Table 6. Band gap of some solids
Material	Eg (eV)
Co₂B	0
ZnFe₄CoO₈	1.31
Ti₂Co	0
Ce₂CoIn₈	0
EuCo₂Si₂	0
Mg₂CoH₅	2.0